{"formula": "MgF2 (P42/mnm)", "source": "experimental", "Knoop hardness [GPa]": 4.07}
{"formula": "ZnS (F-43m)", "source": "experimental", "Knoop hardness [GPa]": 1.8}
{"formula": "B12P2 (R-3m, polycrystal, load 2 N)", "source": "experimental", "Knoop hardness [GPa]": 26}
{"formula": "MgAl2O4 (Fd-3m, polycrystal)", "source": "experimental", "Knoop hardness [GPa]": 15.7}
{"formula": "GaSb (F-43m)", "source": "experimental", "Knoop hardness [GPa]": 4.41}
{"formula": "InP (F-43m)", "source": "experimental", "Knoop hardness [GPa]": 5.4}
{"formula": "KCl (Fm-3m, load 1.96 N)", "source": "experimental", "Knoop hardness [GPa]": 0.0912}
{"formula": "NaNO3 (R-3c, load 1.96 N)", "source": "experimental", "Knoop hardness [GPa]": 0.188}
{"formula": "GaP (F-43m)", "source": "experimental", "Knoop hardness [GPa]": 8.24}
{"formula": "SiO2 (P3121, load 4.9 N)", "source": "experimental", "Knoop hardness [GPa]": 7.27}
{"formula": "NaCl (Fm-3m)", "source": "experimental", "Knoop hardness [GPa]": 0.167}
{"formula": "La3Ga5.5Ta0.5O14 (P321, (11-20) face, load 0.49 N)", "source": "experimental", "Knoop hardness [GPa]": 8.29}